Laboratory data

## Cu0.4Ag0.6InTe2 (I-42d, 295 K)
Lab-measured results
mean speed of sound: 1.837 km/s

## Al2SiO5 (Pnma)
Lab-measured results
mean speed of sound: 5.927 km/s